| Compound | Eg (eV) |
|---|---|
| K4GeSe4 | 2.46 |
| Bi12GeO20 | 3.25 |
| Cs2HgGe3S8 | 3.27 |
| Pb0.91Ge0.09Se | 0.28 |